formula	value (experimental) [K]
BaTiO3 (R3m, polycrystal): Ferroelectric Curie temperature (approximate, on heating; tetragonal ferroelectric to cubic paraelectric) with 5% of Ti replaced by Zr (lower than in pure BaTiO3)	373
SrFeO3 (Pm-3m): Antiferromagnetic ordering temperature (anomaly in the magnetization) of cubic Sr0.8La0.2FeO3, with 20% of the Sr replaced by La; undoped SrFeO3 is quoted at 134 K	139
Na2Mn3Cl8 (R-3m, powder): Third-neighbour Mn-Mn exchange J3b in the kagome plane (across a hexagon), fitted to measured data; H = -sum over pairs (each once) of J Si.Sj plus a fixed dipolar term, spin length sqrt(S(S+1)) with S = 5/2, negative is antiferromagnetic	-0.12
Mn3Sn (P63/mmc, polycrystal): Spin-reorientation temperature of Mn2FeSn (one third of the Mn replaced by Fe): in-plane ferromagnet above it, canted order (ferromagnetic along c plus antiferromagnetic in the plane) below	200
V2Ni3O8 (Cmce): Neel temperature (incommensurate antiferromagnetic order) of Ni3V2O8 with a nominal 7% of the Ni (not V) replaced by Co; unchanged from the 9.1 K of the undoped crystal	9.1
TiSe2 (P-3m1, film, 1 layer): Ordering temperature of the (2x2) charge density wave in single-layer TiSe2 on graphite; higher than the 200 K found for a bulk crystal by the same method	230
SrO (Fm-3m): Critical (upper consolute) temperature of the solid-state miscibility gap in rock-salt CaxSr1-xO, ±3 K, at a Ca fraction x = 0.53 ± 0.01; below it the solid solution separates into Sr-rich and Ca-rich phases	1173
FeRh (Pm-3m, film): Antiferromagnetic-to-ferromagnetic transition temperature (zero field, ±10 K) of a (001) film under in-plane biaxial compression (a = 2.980 A, c/a = 1.008 in the antiferromagnetic phase); a film under tension (c/a = 0.985) transforms at 340 K	380
CeRuPO (P4/nmm): Curie temperature (ferromagnetic order) at ambient pressure, the reference for a hydrostatic pressure series in which it falls	14
B2Mo (P6/mmm, polycrystal): Superconducting transition temperature (onset of the resistive drop) of AlB2-type MoB2 with 25% of the Mo replaced by Ta	2.48
La2CoMnO6 (P21/c, film, 2.5 nm): Ferromagnetic Curie temperature of a 2.5 nm thick Co-deficient (La2Co0.8Mn1.2O6) film on SrTiO3(001), lower than the 223 K of a 66 nm film	200
BaTiO3 (Amm2): Transition temperature between tetragonal and orthorhombic ferroelectric order (upper limit of the orthorhombic phase) in BaTiO3 with Fe on the Ti site. This is the temperature itself, not a shift; one value is reported for both 0.075 and 0.3 at% Fe crystals, with no undoped value given	281
Mn3ZnC (Pm-3m, powder): Temperature below which ferromagnetic Mn3ZnC becomes a non-collinear ferrimagnet with an antiferromagnetic component (T_N)	229
CuGeO3 (Pmma): Spin-Peierls ordering temperature (dimerization of the Cu chains) of CuGeO3 with 2.6% of the Cu replaced by Mg, against 13.3 K undoped	8.8
Mn3NiN (Pm-3m, film, 100 nm): Néel temperature (non-collinear antiferromagnetic order) of a (001) film shortened along [001] to c = 3.866 A by biaxial in-plane tension (+0.16%, inferred from c). The unstrained target has a = 3.8805 A and T_N = 235 K	245
Fe3Ge (P63/mmc, polycrystal): Spin-reorientation temperature (easy-plane ferromagnet below, easy c axis above) of hexagonal Fe3.3Ge with 3.3% of the Fe replaced by Cr, down from 383 K without Cr	339